Experimental results

By experiment, one obtains for Se (P3121, along c, 300 K) a hole mobility of 28 cm²/(V s). By experiment, one obtains for Ca3(CoO3)2 (R-3c, polycrystal, 1.4e+16 carriers per cm³, Hall, 300 K) a hole mobility of 0.38 cm²/(V s). By experiment, one obtains for CuInTe2 (I-42d, polycrystal, 7e+17 carriers per cm³, Hall, 295 K) a hole mobility of 109 cm²/(V s). Measurements on Ba1.6K0.4TaBiO6 (R-3, Hall, 295 K) yield a hole mobility of 21 cm²/(V s). By experiment, one obtains for PbTe (Fm-3m, polycrystal, 2.1e+18 carriers per cm³, Hall, 295 K) a hole mobility of 559 cm²/(V s). By experiment, one obtains for InTe (I4/mcm, polycrystal, 6.8e+19 carriers per cm³, Hall, 295 K) a hole mobility of 21 cm²/(V s). Measurements on SiC (P63mc, 6-layer polytype, 300 K) yield a hole mobility of 90 cm²/(V s). By experiment, one obtains for FeSi2 (Cmce, Hall, 295 K) a hole mobility of 50 cm²/(V s). By experiment, one obtains for Eu2ZnSb2 (P63/mmc, polycrystal, Hall, 295 K) a hole mobility of 65 cm²/(V s). By experiment, one obtains for Al2Fe2.9Mn0.1Si3 (P-1, 98.8% dense, 1.3e+20 carriers per cm³, Hall, 295 K) a hole mobility of 51 cm²/(V s). Measurements on GaSb0.971Bi0.029 (F-43m, 1.6e+17 carriers per cm³, Hall, 295 K) yield a hole mobility of 346 cm²/(V s).